BaTi₄O₉ exhibits a forbidden gap of about 3.7 eV. Ba₃LaNb₃O₁₂ is a wide-gap material with a forbidden gap of 4.07 eV. Going from Ba₂ThS₆ to CsBaAsS₄, the forbidden gap rises from 2.46 eV to 2.91 eV. BaTa₂O₆ is a wide-gap material with a forbidden gap of 4.1 eV. The accepted value for the forbidden gap of BaGe₇P₁₂ is 1.6 eV. BaGe₂ exhibits a forbidden gap of around 1.0 eV. The valence and conduction bands of Ba₃(VO₄)₂ are separated by about 3.8 eV. Ba₂DySbO₆ is a wide-gap material whose forbidden gap is about 4.52 eV. The accepted value for the forbidden gap of Ba₂YInTe₅ is 1.36 eV.